| Compound | $E_g$ (eV) |
|---|---|
| Rb2PdC2 | 2.77 |
| Pm | 0 |
| CsZnPrTe3 | 2.12 |
| Pr4Se3O4 | 1.87 |
| dipraseodymium trioxide | 3.8 |
| Pr5Si3 | 0 |